Table 9. Forbidden gap of some solids
Material	E_g (eV)
BeAl2O4	9.0
Cd0.95Be0.05Te	1.64
Nb3Be2	0
Be	0
RbBe2BO3F2	8.18
Be22Mo	0
NpBe13	0
Cd0.97Be0.03Te	1.61
UBe13	0
NbBe12	0